For Na4MgGe2Se6, the band gap is 2.53 eV. Eg(MgSiN2) = 5.6 eV. MgSiAs2 has a band gap of 1.83 eV. MgTa2O6 is a wide-gap material whose band gap is about 4.28 eV.